Table 3. Band gap of some solids
Material	Eg (eV)
gadolinium(III) sulfide (Gd2S3)	2.55
gadolinium copper oxide (Gd2CuO4)	1.41
GdRh3C	0
gadolinium aluminum borate	7.08